Sr2MnGe2O7 has a forbidden gap of 3.5 eV.

Mg(SbO3)2 is a wide-gap material with a forbidden gap of approximately 4.05 eV.

The forbidden gap of barium bismuth titanate (3.3 eV) is narrower than that of SrMnGe2O6 (3.39 eV).

It takes approximately 1.84 eV to lift an electron across the forbidden gap of BiOBr0.625I0.375.

Another example is sodium metabismuthate (NaBiO3), with a forbidden gap of around 2.6 eV.